- VO2 (P21/c, powder, monoclinic M1 to isostructural Mx, 300 K): M1 to Mx: value (measured) 12 GPa
- MnHO2 (P21/c, (P21/c setting): Zero-pressure axial modulus for shortening of the b axis (P21/c setting) under pressure up to 12.7 GPa at room temperature, on the same scale as the bulk modulus of 86 GPa (larger means less compressible; b is the softest axis): value (measured) 62 GPa
- Xe (Fm-3m, 295 K): Approximate pressure at which the progressive fcc to hcp transformation of xenon is complete (hcp volume fraction about 100%) on compression at room temperature: value (measured) 80 GPa
- InN (P63mc): Pressure at which wurtzite InN transforms to the rocksalt structure on compression: value (measured) 13.5 GPa
- BaMoO4 (I41/a, powder): Hydrostatic pressure at which scheelite BaMoO4 (I41/a) transforms to the monoclinic fergusonite structure (I2/a) on compression; the scheelite phase returns on release: value (measured) 5.8 GPa
- Rb (Cmce, powder, oC16 to hP4 (dhcp), 300 K): oC16 (Rb-VI) to hP4 (Rb-VII), onset; phases coexist to 264 GPa: value (measured) 207 GPa
- PbSe (Fm-3m, 300 K): Approximate room-temperature pressure at which PbSe transforms on compression from the intermediate orthorhombic phase to the CsCl-type (Pm-3m) phase: value (measured) 16 GPa
- Rb (I41/amd, 300 K): Pressure at which rubidium, bcc at ambient pressure, reaches the I41/amd (tI4, Rb-V) structure on compression at 300 K. The change from bcc is not direct: bcc turns to fcc at 7.6 GPa, and I41/amd forms from the host-guest phase Rb-IV: value (measured) 20.1 GPa
- V (Im-3m, 300 K): Approximate pressure above which bcc vanadium distorts to a rhombohedral lattice on quasi-hydrostatic compression at room temperature (the primitive-cell angle falls below the cubic 109.47 degrees, with no volume jump): value (measured) 40 GPa
- CaO (Fm-3m, powder, 685 K): Pressure of the transition of CaO from the rock-salt (B1) to the CsCl-type (B2) structure at 685 K (lower than the 58.8 GPa at 295 K, so dP/dT is negative): value (measured) 53.1 GPa
- AlN (P63mc, nanostructure): Pressure at which 10 nm wurtzite AlN nanocrystals begin to transform to the rocksalt structure on compression at room temperature: value (measured) 14.5 GPa
- TiH2 (Fm-3m): Upper bound on the pressure at which cubic (Fm-3m) TiH2 transforms to the tetragonal (I4/mmm) phase on compression; the transition occurs at or below this pressure: value (measured) 0.6 GPa
- SrCrO4 (P21/c, monazite-type): monazite to scheelite, from abrupt absorption edge shift: value (measured) 8.3 GPa
- Tc (P63/mmc): Pressure up to which technetium stays hcp on compression at room temperature; this is the highest pressure reached, with no transition seen, so it is a lower limit on the stability range: value (measured) 67 GPa
- CeO2 (Fm-3m): Hydrostatic pressure above which cubic fluorite CeO2 transforms, on compression, to the orthorhombic high-pressure phase (first-order transition; single crystal in helium; uncertainty 3 GPa): value (measured) 30 GPa
- Ag (Fm-3m): Zero-pressure bulk modulus K0 = -V dP/dV of fcc Ag (volume shrinks under pressure), from a Vinet fit to room-temperature X-ray volumes up to 165 GPa, with V0 = 17.051 A^3 per atom and K0' = 6.19: value (measured) 99 GPa